Band gap
- BaCdGeSe₄: 1.77 eV
- Ba₂ScTaO₆: 4.66 eV